Band gap
- AuGa: 0 eV
- Lu₃Ga₅O₁₂: 5.53 eV